[lab-measured] Ga2SeS (P63/mmc): unit cell = c = 15.719 Å
[lab-measured] Cs4Ni3F10 (Cmce, 293 K): unit cell = a = 6.158 Å, b = 14.514 Å, c = 13.736 Å, 18.05 Å³ per atom
[lab-measured] Zn0.864Co0.136O (P63mc, 295 K): unit cell = a = 3.252 Å, c = 5.204 Å
[lab-measured] Gd2VFeO6 (Pnma): unit cell = a = 5.616 Å, b = 7.654 Å, c = 5.348 Å